CsBa2Nb3O10 is a wide-gap material. Its band gap is around 3.25 eV. Cs2TiBr6 is characterized by a band gap of 1.8 eV.